CaPt3P
Bandgap: 0 eV

CePt2In7
Bandgap: 0 eV

PuRu2
Bandgap: 0 eV

PuRh3
Bandgap: 0 eV

Pu2TeO2
Bandgap: 0.65 eV

PuGa3
Bandgap: 0 eV

plutonium beryllide
Bandgap: 0 eV

Pu3S4
Bandgap: 0.5 eV

RbSnAsS5
Bandgap: 2.07 eV

rubidium metavanadate (RbVO3)
Bandgap: 3.1 eV